LaBi2ClO4
Band gap: 2.79 eV

Bi4Rh
Band gap: 0 eV

BaBiBS4
Band gap: 2.34 eV

PbBiO2Cl
Band gap: 2.55 eV

Bi6Tl3
Band gap: 0 eV

Cs2BiAgCl6
Band gap: 2.77 eV

holmium bismuthide (HoBi)
Band gap: 0 eV

SiBiTe3
Band gap: 0.25 eV

Cu3BiS3
Band gap: 1.2 eV

BaZr0.999Bi0.001O3
Band gap: 4.9 eV